HfN is a metallic conductor, and has no band gap.

Consider Ca₂ZnN₂, which has a band gap of 1.6 eV.

For BN (hexagonal), $E_g$ = 5.96 eV.

Consider Si₄Al₂O₂N₆, which has a band gap of around 6.2 eV.

ZnGa₂GeN₄'s band gap is about 3.02 eV.

Li₂SrMn₂N₂ is a metal, with no band gap.